According to lab measurements, CsAsH2O4 (Fdd2) has a unit cell of a = 11.1 Å, b = 11.52 Å, c = 7.87 Å, 15.7 Å³ per atom.
In the laboratory, Y0.56La0.44 (P63/mmc) shows a unit cell of a = 3.71 Å, c = 5.9 Å.
According to lab measurements, YbSn (P4/mmm) has a unit cell of a = 3.51 Å, c = 4.4 Å, 27.1 Å³ per atom.
In the laboratory, KClO3 (P21/m) shows a unit cell of 17.0 Å³ per atom.
In the laboratory, CaCuF4 (I4/mcm) shows a unit cell of a = 5.38 Å, c = 10.32 Å, 12.4 Å³ per atom.
In the laboratory, Bi2Te3 (R-3m, film, 300 K) shows a unit cell of c = 30.54 Å.
In the laboratory, Mo3P (I-42m, powder, tetragonal alpha-V3S type, 300 K) shows a unit cell of a = 9.79 Å, c = 4.83 Å.
According to lab measurements, CaC6 (R-3m, powder) has a unit cell of a = 4.33 Å, c = 13.59 Å.